Values from experiment

formula, source, ordered moment [μB]
"LaSrMnO4 (I4/mmm, for Mn, 20 K)", experimental, 3.2
"Ba2Mn3Sb2O2 (I4/mmm, tetragonal layered 2322-type, for Mn, 6 K)", experimental, 3.6